DyBi is metallic, so its band gap is 0 eV.

DyNbO₄'s band gap is approximately 4.93 eV.

What is the band gap of Dy? It has none, as it is a metal.

MgDy₂S₄ exhibits a band gap of 2.38 eV.

DyNi₂B₂C has a band gap of 0 eV. It is a metal.

For Ba₂DySbO₆, the band gap is approximately 4.52 eV.